The band gap of Cu3YSe3 is about 0.88 eV. Cu0.11Li0.89GaO2 is known to have a band gap of approximately 3.0 eV.